CrCl3 (R-3, monolayer, 2D monolayer of edge-sharing CrCl6 octahedra, 4.3 K) by measurement -> unit cell a = 6 Å
Mg0.95Fe0.05SiO3 (Pnma, 290 K) by measurement -> unit cell a = 4.93 Å
YbPtGe2 (Immm, powder, YIrGe2 type, orthorhombic, Immm setting) by measurement -> unit cell a = 4.34 Å, b = 8.74 Å, c = 16.15 Å
Fe0.56Co0.44Ga3 (P42/mnm) by measurement -> unit cell a = 6.26 Å, c = 6.5 Å
ReC2I2O2 (R-3) by measurement -> unit cell a = 6.92 Å, c = 36.94 Å, 24.3 Å³ per atom
Zn0.96Co0.04O (P63mc, doped, wurtzite) by measurement -> unit cell a = 3.25 Å, c = 5.2 Å
Cs2Hg3(GeS4)2 (P-1) by measurement -> unit cell a = 7.81 Å, b = 9.16 Å, c = 6.61 Å
K2IrBr6 (Fm-3m, powder, 270 K) by measurement -> unit cell a = 10.29 Å
Th2Zn (I4/mcm) by measurement -> unit cell a = 7.61 Å, c = 5.66 Å, 27.3 Å³ per atom
NaH5SO4 (P21/c) by measurement -> unit cell 10.7 Å³ per atom
Rb2CrF5 (Pnma) by measurement -> unit cell a = 7.51 Å, b = 5.72 Å, c = 11.98 Å, 16.1 Å³ per atom
HoScO3 (Pnma) by measurement -> unit cell a = 5.71 Å, b = 7.9 Å, c = 5.43 Å, 12.3 Å³ per atom